The band gap is 4.27 eV for Cd12Ge17B8O58, 2.41 eV for Li2PbGeS4, 2.59 eV for GeI2 and 2.3 eV for K2Cu2GeS4.